SnBr2 exhibits a forbidden gap of 3.4 eV.

The forbidden gap in CsPb2Br5 amounts to about 3.4 eV.

CsSnBr2Cl's forbidden gap is approximately 2.1 eV.

How wide is the forbidden gap in Pb7S2Br10? It's 2.0 eV.